Measured properties

When La0.75Sr0.25CoO3 (R-3c, rhombohedral perovskite, 300 K) is measured, the unit cell is a = 5.41 Å. When CdMoH8C4N2O4F4 (P3221, 153 K) is measured, the unit cell is a = 7.43 Å, c = 16.38 Å, 10.9 Å³ per atom. Researchers measured NbBiTe2O8 (Pbca, 293 K) and found that its unit cell is a = 5.61 Å, b = 8.13 Å, c = 31.2 Å, 14.8 Å³ per atom. Researchers measured C16H24Cl4CuN2 (C2, 293 K) and found that its unit cell is a = 10.55 Å, b = 7.25 Å, c = 13.91 Å. Researchers measured Cs6AlSb3 (P21/m) and found that its unit cell is a = 10.84 Å, b = 6.51 Å, c = 12.71 Å. When Cs3Sb2Br9 (P-3m1, powder, layered vacancy-ordered perovskite, 300 K) is measured, the unit cell is a = 7.9 Å, c = 9.71 Å. When La4Mg7Ge6 (C2/m, 296 K) is measured, the unit cell is 23.8 Å³ per atom. When KMnH2C3S3N3O (Pbca) is measured, the unit cell is a = 11.19 Å, b = 13.31 Å, c = 12.94 Å, 17.2 Å³ per atom. Researchers measured CoC5O3N5H5 (P-1, 294 K) and found that its unit cell is 10.0 Å³ per atom. Researchers measured SrSnO3 (Pnma, powder) and found that its unit cell is a = 5.7 Å, b = 8.06 Å, c = 5.71 Å. Researchers measured Mn4FeGe3 (P63/mcm) and found that its unit cell is a = 7.18 Å. Researchers measured Y1.76Ca0.1Ho0.04Eu0.1O3 (Ia-3, doped, cubic bixbyite, 300 K) and found that its unit cell is a = 10.61 Å.